U₂RhIn₈ is a metal (Eg = 0 eV).

U₂SnRh₂ is a metal (Eg = 0 eV).